Some typical values of the band gap are 3.8 eV for Sr2CdTeO6 and 3.8 eV for La2Ti2O7.